Table 2. Gap of some solids
Material	Eg (eV)
Ca0.999Eu0.001MgSi2O6	7.9
magnesium dititanate	3.6
cesium magnesium triiodide (CsMgI3)	4.8
Mg2Ge0.6Si0.4	0.75
Mg2Ge0.8Si0.2	0.71
LaMg3	0